Sn3PO5F's band gap is 3.62 eV. For bismuth nickelate, Eg = 1.1 eV. It takes approximately 3.79 eV to lift an electron across the band gap of K0.8Ti1.73Li0.27O4. Beryllium orthosilicate possesses a band gap of approximately 8.5 eV. NiAg2O2 is a metal (Eg = 0 eV). The band gap in CaFeSeO (Pnma) amounts to about 1.83 eV.